| Compound | Band gap (eV) |
|---|---|
| HfS0.4Se1.6 | 1.35 |
| Ba3Sc0.5In1.5O5Cu2S2 | 2.09 |
| V0.3333TiS2 | 0 |
| Ce₃Cl(SiS₄)₂ | 2.77 |